- LaF3 (P-3c1, by nuclear magnetic resonance, on a powder, for La): field gradient asymmetry (measured) 0.82
- BiVO4 (C2/c, by solid-state ⁵¹V NMR, on a polycrystal, for V): field gradient asymmetry (measured) 0.38
- KAlH4 (Pnma, at 295 K, by magic-angle-spinning NMR, on a powder, for K): field gradient asymmetry (measured) 0.74
- LaCl3 (P63/m, at about 293 K, by solid-state NMR, on a powder, for Cl): field gradient asymmetry (measured) 0.49
- SrSnO3 (Pnma, by nuclear magnetic resonance, for Sr): field gradient asymmetry (measured) 0.73
- SrCrO4 (P21/c, by nuclear magnetic resonance, for Sr): field gradient asymmetry (measured) 0.33
- TaAs (I41md, at the Ta site, at 4.2 K, by nuclear quadrupole resonance, on powdered single crystals, for Ta): field gradient asymmetry (measured) 0.558
- Ga (Cmce, at 285 K, by nuclear quadrupole resonance, for Ga): field gradient asymmetry (measured) 0.171
- TiO2 (P42/mnm, at room temperature, by nuclear magnetic resonance, on a powder, for Ti): field gradient asymmetry (measured) 0.19